CeFe2Al10 (Eg = 0.06 eV) is a narrow-gap material. Fe2Mo3O8 has an energy gap of 1.0 eV. Triiron carbide is a metal, with no energy gap. The energy gap of LaFePO is 0 eV, as it is metallic. The conduction band of iron monosulfide lies about 0.1 eV above its valence band. EuCu3Fe4O12 (Eg = 0.12 eV) is a narrow-gap material.